The band gap is 1.17 eV for Ba0.928Ca0.072Si2, 4.1 eV for calcium telluride (CaTe), 3.6 eV for tricalcium tungstate (Ca3WO6), 0 eV for CaBi3, 3.9 eV for Ca2.5Sr0.5Ti2O7, 2.08 eV for Ca3Fe2Cl2O5, 3.54 eV for CaMg2AlN3, 0 eV for calcium disilicide (CaSi2), 3.9 eV for ScCuCa0.03O2 and 0 eV for CaNi2.